With a band gap of 1.43 eV, CaFeOS is a semiconductor. Ca2Al3Si4 is a metallic conductor, and has no band gap.